| Crystal | Eg (eV) |
|---|---|
| Pd2SnU2 | 0 |
| palladium antimonide | 0 |
| Pd0.5Co0.5 | 0 |
| palladium(II) selenide (PdSe) | 0.2 |
| Pd5P2 | 0 |
| UPd2Sn | 0 |